Consider Cs2CdGe3S8, which has a bandgap of around 3.38 eV.

The bandgap of Cd0.89Mn0.11Te is around 1.75 eV.

How wide is the bandgap in Cd0.245Hg0.755Te? It's approximately 0.14 eV.

For CdSnP2, Eg = 1.17 eV.

Rb2CdP2Se6 is known to have a bandgap of about 2.58 eV.

The accepted value for the bandgap of Cs2CdSn3Se8 is approximately 2.16 eV.

With a bandgap of 1.0 eV, CdAs2 is a semiconductor.

The bandgap of Cd0.5Ca0.5O is 2.83 eV.

CdFe2O4 exhibits a bandgap of 2.3 eV.

For Pb0.9Cd0.1I2, the bandgap is about 2.4 eV.